How wide is the forbidden gap in Mg0.27Zn0.73O? It's approximately 3.92 eV.

For Pb₃MgNb₂O₉, the forbidden gap is about 3.41 eV.